Table 9. Band gap of some solids
Material	$E_g$ (eV)
ZnS0.7O0.3	3.1
zinc iodide	4.75